Al1.994Fe0.006SiO5 (Pnnm) | experimental | unit cell a = 7.792 Å
NaEuP2H4CO7 (P21/c, 100 K) | experimental | unit cell 10.44 Å³ per atom
Co0.4Fe3.6N (Pm-3m, 25 nm) | experimental | unit cell a = 3.793 Å
Na2Si2O5 (I41/a) | experimental | unit cell a = 11.869 Å, c = 7.176 Å, 14.04 Å³ per atom